- TiAl3 (I4/mmm, polycrystal): Solid solubility limit of Zr in D022 TiAl3 at 1000 degC, in atomic per cent of all atoms (7.5 at.% is about 30% of the Ti sites): value (experimental) 7.5 at.% Zr
- YAl2 (Fd-3m, polycrystal, 873 K): Maximum solid solubility of Zr in cubic YAl2 at 873 K, in atomic percent of all atoms. Zr mainly replaces Y: the saturated phase is Al 64.76, Y 25.98, Zr 9.25 at.%, in equilibrium with ZrAl2 and ZrAl3: value (experimental) 9.25 at.% Zr